The gap in YbAlO₃ amounts to 5.0 eV. Pd₂ZrAl is a metal ($E_g$ = 0 eV). TaAl is a metal, with no gap. The accepted value for the gap of AlSb is 1.6 eV. Consider Ga0.25Al0.75As, which has a gap of approximately 2.0 eV. VAl₃ is a metallic conductor, and has no gap. Li₅AlSe₄ is characterized by a gap of 3.65 eV. What is the gap of ZrAl₂? It has none, as it is a metal. Take the gap of AlF₃ to be about 11.0 eV. Mn₂AlB₂ is a metallic conductor, and has no gap.